The valence and conduction bands of EuErCuS3 are separated by about 1.93 eV.

CsEuCl3 exhibits a band gap of about 2.91 eV.

The band gap of EuH2 is 1.85 eV.

The conduction band of EuCu3Fe4O12 lies 0.12 eV above its valence band.

EuZrS3 exhibits a band gap of approximately 1.09 eV.

With a band gap of around 1.79 eV, EuErCuSe3 is a semiconductor.